Some typical values of the bandgap are 4.56 eV for Y4AlSiNO8, 4.75 eV for Zn0.5Mg0.5Ga2O4, 3.27 eV for TbCrO3, 1.44 eV for Ba3In2O5Cu2S0.5Se1.5, 0.4 eV for BiCuTeO and 3.7 eV for BaTi4O9.